LaSb has no band gap: it is a metal. LaCu5 is a metallic conductor, and has no band gap. LaLuO3 exhibits a band gap of about 5.6 eV. With a band gap of around 5.3 eV, LaBr3 is an insulator. LaB4 has a band gap of 0 eV. It is a metal. For LaGa2, the band gap is zero. LaMo6S8 has no band gap: it is a metal. La4Bi3 has a band gap of 0 eV. It is a metal. LaCo2AsN is a metallic conductor, and has no band gap. With a band gap of approximately 1.4 eV, La2Te3 is a semiconductor.